Pb₁₀Ag₃Sb₁₁S₂₈'s band gap is 1.39 eV. How wide is the band gap in silver indium diselenide? It's about 1.23 eV. AgRhO₂ has a 1.7 eV band gap. What is the band gap of KAg₂PS₄? It is 2.92 eV. What is the band gap of AgTlTe₂? It is 0.6 eV. Ag₂MnSnS₄ and TaAgSe₂O₇ have band gaps of 2.0 and 3.55 eV, respectively. The band gap of FeAgO₂ is 1.82 eV. Silver indium oxide (AgInO₂) (E_g = 1.92 eV) is a semiconductor. Ag₈SnSe₆ is a semiconductor with a band gap of 0.82 eV.